Values from experiment

In the laboratory, SnS1.22Se0.78 (P-3m1, CdI2-type hexagonal, UV-vis-NIR absorption) shows a band gap of 1.81 eV.
In the laboratory, Rb7NbAs4 (Pmn21) shows a band gap of 1.8 eV.
According to lab measurements, BiTaO4 (P-1, powder, UV-visible diffuse reflectance) has a band gap of 2.77 eV.
In the laboratory, Al0.33Ga0.67N (P63mc, photoluminescence peak) shows a band gap of 4.09 eV.
According to lab measurements, InGaO3 (C2/m, film) has a band gap of 3.4 eV.
According to lab measurements, LiNbRu0.00022O3 (R3c, optical absorption, 295 K) has a band gap of 3.73 eV.
In the laboratory, MnV2O6 (C2/m, powder, diffuse reflectance) shows a band gap of 1.31 eV.
In the laboratory, CsSmGeSe4 (P212121) shows a band gap of 2.2 eV.
According to lab measurements, In4Se3 (Pnnm, (100) face, ultraviolet photoemission, 15 K) has a band gap of 0.86 eV.
According to lab measurements, Sr2Ni0.8Zn0.2TeO6 (C2/m, diffuse reflectance, 298 K) has a band gap of 3.76 eV.
According to lab measurements, Cu2Zn0.96Mg0.04SnSe3.88S0.12 (I-4, doped, kesterite, external quantum efficiency) has a band gap of 1.01 eV.
According to lab measurements, FeGa2.466Al0.534 (P42/mnm, Arrhenius fit of intrinsic resistance) has a band gap of 0.35 eV.
According to lab measurements, YVO4 (I41/amd, zircon, optical absorption and reflectance) has a band gap of 3.8 eV.
According to lab measurements, Bi0.46Sb1.54Se2.73S0.27 (Pnma, nanostructure, diffuse reflectance) has a band gap of 1.05 eV.
In the laboratory, Sr2Ni0.2Zn0.8TeO6 (C2/m, diffuse reflectance, 298 K) shows a band gap of 4.05 eV.
According to lab measurements, Zn4In2S7 (P3m1, powder, diffuse reflectance) has a band gap of 2.79 eV.
In the laboratory, Zn1.2Cd1.8P2 (P42/nmc, film, 300 K) shows a band gap of 0.94 eV.
According to lab measurements, Cu3N (Pm-3m, nanostructure, UV/Vis absorption) has a band gap of 1.4 eV.
According to lab measurements, Ga2S3 (Cc, monoclinic, thermoreflectance, 300 K) has a band gap of 3.05 eV.
In the laboratory, Ba2TaBiO6 (R-3, film, 40 nm, optical absorption) shows a band gap of 3.2 eV.
In the laboratory, Li2CdGeS4 (Pmn21, powder, diffuse reflectance) shows a band gap of 3.1 eV.
In the laboratory, Ag2S (P21/c, nanostructure, monoclinic acanthite (beta-Ag2S), UV-vis diffuse reflectance) shows a band gap of 0.96 eV.
In the laboratory, ZnNd0.05Fe1.95O4 (Fd-3m, doped, cubic spinel, UV-Vis diffuse reflectance) shows a band gap of 1.42 eV.
In the laboratory, InAs0.08Sb0.92 (F-43m, zinc blende, FTIR transmission, 300 K) shows a band gap of 0.13 eV.